The accepted value for the energy gap of Cs₂KBiCl₆ is around 3.35 eV. For K₂CsSb, E_g = 1.0 eV. With an energy gap of about 2.01 eV, Na0.35K0.65AsSe2 is a semiconductor. KYGeS₄ has an energy gap of around 3.15 eV.